AlOs is a metallic conductor, and has no band gap.

CuAlGaO4 is a semiconductor with a band gap of 1.87 eV.

The band gap of FeGa2.724Al0.276 is 0.42 eV.

Al3Nb has no band gap: it is a metal.

The band gap of Y2AlGe3 is 0 eV, as it is metallic.

AlMo3 has a band gap of 0 eV. It is a metal.

The band gap of Cu4Al3 is 0 eV, as it is metallic.

The band gap of LiAl is 0 eV, as it is metallic.

The band gap of Tb2Al3Si2 is 0 eV, as it is metallic.

Take the band gap of CaAl2S4 to be about 4.63 eV.